| Crystal | Bandgap (eV) |
|---|---|
| SrLa4Ti4O15 | 3.82 |
| Ca0.98Mg0.02TiO3 | 3.44 |